The accepted value for the band gap of Ba2La2Zn(WO6)2 is approximately 3.75 eV.

Y2GdSbO7 is a semiconductor. Its band gap is 2.44 eV.

The valence and conduction bands of Dy2Mo2O7 are separated by 0.17 eV.

The valence and conduction bands of Zr2.86N3.52O0.48 are separated by 1.75 eV.